Mercury chromium selenide is a semiconductor with a forbidden gap of 0.84 eV.

HgSb4S8 is known to have a forbidden gap of 1.68 eV.

Hg3NbF6 is a metal, with no forbidden gap.

$E_g$(Hg0.85Mn0.15Se) = 0.41 eV.